Researchers measured UCu2Si2 (I4/mmm, polycrystal) and found that its unit cell is a = 3.981 Å, c = 9.939 Å.